For Rb₄CuSb₂Cl₁₂, E_g = 0.9 eV. The forbidden gap of Rb2SnBr5.5I0.5 (2.29 eV) is narrower than that of Rb₂HC₃N₃O₃ (4.96 eV). Rb₄Pb(PSe₄)₂ has a forbidden gap of 2.22 eV. The accepted value for the forbidden gap of RbH is about 4.91 eV. The forbidden gap of Rb₂Au₂I₆ (1.11 eV) is narrower than that of Rb₂CdP₂Se₆ (2.58 eV). For Rb₆Ta₄S₂₅, E_g = 2.35 eV. Rb₃Bi₂Br₉ is characterized by a forbidden gap of around 2.62 eV. The forbidden gap of PuRu₂ is 0 eV, as it is metallic.